What is the band gap of iridium triiodide? It is around 1.49 eV.

It takes about 4.52 eV to lift an electron across the band gap of scandium(III) iodate.

Rhodium triiodide (RhI₃) is a semiconductor whose band gap is 1.2 eV.

The conduction band of cobalt(II) iodate lies 3.7 eV above its valence band.